Values from experiment

compound	value (experimental) [cm-1 per unit strain]
Si (Fd-3m, film): Raman strain-shift coefficient of the Si-Si optical phonon in biaxially strained Si: change in wavenumber per unit in-plane strain (tensile strain positive; negative means the mode softens under tension, by 7.84 cm-1 per 1%)	-784